How wide is the band gap in Zr0.2Ti0.8S3? It's around 1.19 eV. The accepted value for the band gap of BaTiS3 is around 0.3 eV. Co0.3333TiS2 is a metal, with no band gap. CdTiO3 possesses a band gap of around 2.8 eV. Take the band gap of Li2Ti6O13 to be 3.52 eV. Take the band gap of Ti(SnO2)2 to be approximately 1.5 eV. It takes 3.5 eV to lift an electron across the band gap of Na2Ti6O13. For PtTi3, the band gap is zero. The band gap of Sr2Ti0.6Mn0.4O4 is around 1.8 eV. Sr3Ti2O7 exhibits a band gap of 3.2 eV.